K₂HgSnSe₄ is characterized by a bandgap of 2.01 eV. The bandgap of K₃Rb₃Zn₄Sn₃Se₁₃ is 2.6 eV. KAl0.33Te1.67O6 is a semiconductor with a bandgap of 2.05 eV. The bandgap in KV₃O₈ amounts to around 1.91 eV. For KAg₃Se₂, Eg = 1.0 eV. KTaN₂ is a semiconductor whose bandgap is approximately 2.5 eV.